BiCuSeO
Bandgap: 0.8 eV

Tl3Bi3(PS4)4
Bandgap: 1.88 eV

Ge3Bi2Te6
Bandgap: 0.24 eV

BiCuTeO
Bandgap: 0.4 eV

Hg4BiS2Cl5
Bandgap: 2.52 eV

Cs2TeBr4I2
Bandgap: 1.73 eV